Silver gallium disulfide is known to have a bandgap of 2.7 eV. Take the bandgap of La₃SnGa₅O₁₄ to be approximately 4.6 eV. It takes 3.95 eV to lift an electron across the bandgap of La3Ga5.5Nb0.5O14. For Cu2Ga2.4ZnS5.6, the bandgap is 2.3 eV.